Experiments find that Ca0.9988Sr0.0012CO3 (Pnma) has an elastic constant C22 of 176 GPa. Experiments find that Mg2SiO4 (Imma) has an elastic constant C22 of 368 GPa. Experiments find that Ca0.96Na0.02Mg0.93Fe0.03Cr0.02Si2O6 (C2/c, 298 K) has an elastic constant C22 of 181 GPa. Experiments find that SnSe (Pnma, 300 K) has an elastic constant C22 of 98 GPa. Experiments find that Fe2SiO4 (Pnma) has an elastic constant C22 of 232 GPa. Experiments find that SiO2 (C2/c) has an elastic constant C22 of 230 GPa. Experiment gives Ga2O3 (C2/m) an elastic constant C22 of 344 GPa.